$E_g$(CdAg2(PS3)2) = 2.49 eV.

YbFe4P12 is a metallic conductor, and has no forbidden gap.

For Ag6Ge10P12, $E_g$ = 0.76 eV.

The forbidden gap of EuFe2P2 is 0 eV, as it is metallic.

Zinc silicon diphosphide is a semiconductor. Its forbidden gap is about 2.1 eV.

What is the forbidden gap of Na3In2P3? It is 1.27 eV.